How wide is the band gap in Cu₃LuS₃? It's about 1.5 eV.

Take the band gap of Cu₃TbS₃ to be around 1.62 eV.

It takes 1.97 eV to lift an electron across the band gap of Cu₂WO₄.

It takes around 2.06 eV to lift an electron across the band gap of CuAlTe₂.